NaH4C3N3O4 is an insulator. Its bandgap is approximately 5.06 eV.

The accepted value for the bandgap of NaYbS2 is 2.7 eV.

The conduction band of Cs2NaVCl6 lies 2.64 eV above its valence band.

The conduction band of disodium hexatitanate (Na2Ti6O13) lies around 3.5 eV above its valence band.

The bandgap in NaInS1.5Se0.5 amounts to 2.89 eV.

NaFe(WO4)2 and Na0.5Bi2.5Nb2O9 have bandgaps of 2.3 and 3.46 eV, respectively.

The bandgap of sodium tetratungstate is around 3.1 eV.

NaAsSe2 possesses a bandgap of approximately 1.87 eV.

Another example is NaBiMoWO8, with a bandgap of 3.24 eV.